The forbidden gap is 0 eV for ScPdGe, 0 eV for PdTh2, 0 eV for Pd0.5Co0.5, 0 eV for FePd3, 1.83 eV for potassium palladium(II) chloride, 0 eV for Pd16S7, 0 eV for UPd2Si2, 1.6 eV for palladium(II) sulfide (PdS), 0 eV for palladium and 0 eV for Pd2Se.